LaNi2AsN has no energy gap: it is a metal. La3Ni4Si4 has no energy gap: it is a metal. For CeNi2Sn2, the energy gap is zero. What is the energy gap of Ce7Ni3? It has none, as it is a metal. Nickelous bromide (NiBr2) ($E_g$ = 3.5 eV) is a wide-gap material. Hafnium nickel tin (HfNiSn)'s energy gap is 0.49 eV.